Mo5Si3 is a metal (E_g = 0 eV). Si4P4Ru has a forbidden gap of approximately 1.9 eV. Na3Si17 is a metal, with no forbidden gap. The forbidden gap is 2.34 eV in KYbSiS4, against 1.54 eV in Cu2.06Zn1.02Ge0.57Si0.41Se4. The forbidden gap in Mg2Ge0.2Si0.8 amounts to around 0.79 eV.